Band gap
- Lu2NiMnO6: 1.56 eV
- Lu0.5Er0.5VO4: 3.68 eV
- Ge10Ir4Lu5: 0 eV
- ZnLu2S4: 3.7 eV
- La3LuSe6: 1.26 eV
- LuGe2: 0 eV
- Ge10Lu5Rh4: 0 eV
- lutetium(III) nitride (LuN): 1.6 eV
- LuAG: 7.0 eV
- LuFe2O4: 0.5 eV